| Material | Energy gap (eV) |
|---|---|
| Zn2In2S5 | 2.62 |
| AgIn5Se8 | 1.1 |
| Zn5In2S8 | 2.84 |
| Ga1.04In0.96P2 | 1.9 |